CsZnPrTe3 is a semiconductor with a band gap of approximately 2.12 eV. Take the band gap of In2Cu0.9AgTe4 to be 0.89 eV. Rubidium hexachlorotellurate (Rb2TeCl6) has a wider band gap (2.38 eV) than HfGeTe4 (0.6 eV). The band gap of Tl5Te3 is 0 eV, as it is metallic. E_g(indium(II) telluride (InTe)) = 0.22 eV.